Values from experiment

formula, source, magnetic order
CeFe2Ge2 (I4/mmm), measured, none
"Ba4CeMn3O12 (R-3m, of the Mn moments, at 4.2 K, by neutron diffraction, on a powder, for Mn)", measured, antiferromagnetic
"EuAl12O19 (P63/mmc, magnetoplumbite)", measured, ferromagnetic
"FeCl3 (R-3, rhombohedral layered honeycomb, 5 K)", measured, antiferromagnetic
"LaCo2B2 (I4/mmm, down to 2 K, by magnetic susceptibility, on a polycrystal)", measured, none